The valence and conduction bands of cuprous iodide are separated by 3.0 eV. The bandgap is 2.48 eV in PbSbO2I, against 0.2 eV in Nb3Se12I. The bandgap of silver tetraiodobismuthate (AgBiI4) (1.72 eV) is narrower than that of cesium iodide (6.2 eV). $E_g$(rhodium(III) iodide) = 1.2 eV.